The band gap of GaPO4 is 7.1 eV.

LuGa3 is a metal (Eg = 0 eV).

How wide is the band gap in Cu2Ga4Te7? It's approximately 1.04 eV.

The band gap in LiBa2GaS4 amounts to approximately 3.54 eV.